| Material | $E_g$ (eV) |
|---|---|
| EuTe | 2.0 |
| CrTe | 0 |
| KAl0.33Te1.67O6 | 2.05 |
| CsAgTeS3 | 2.4 |
| Ag8GeTe6 | 0.43 |
| Cd0.99Be0.01Te | 1.53 |